Table 3. Forbidden gap of some solids
Material	Eg (eV)
Zn0.9Mn0.1Ga2Se4	2.34
Mn3Si	0